Experimental results

NaCl (Fm-3m, 298.15 K) by measurement -> Grüneisen parameter 1.46
Ag (Fm-3m, 298 K) by measurement -> Grüneisen parameter 2.34
Na (Im-3m, 295 K) by measurement -> Grüneisen parameter 1.24
Li0.31Mg0.69 (Im-3m, 295 K) by measurement -> Grüneisen parameter 1.75
ThO2 (Fm-3m, 350 K) by measurement -> Grüneisen parameter 2.15
LiF (Fm-3m, 298 K) by measurement -> Grüneisen parameter 1.6
Au (Fm-3m, 298 K) by measurement -> Grüneisen parameter 2.9
Bi (R-3m, 283 K) by measurement -> Grüneisen parameter 1
Rb (Im-3m, 295 K) by measurement -> Grüneisen parameter 1.26